Band-gap energy
- Bi6Fe2Ti3O18: 2.5 eV
- BiSbYO4Cl: 2.35 eV